Pd2ZrIn
Band gap: 0 eV

Pd3B
Band gap: 0 eV

Rb2PdC2
Band gap: 2.77 eV

BaPd(IO3)4
Band gap: 1.97 eV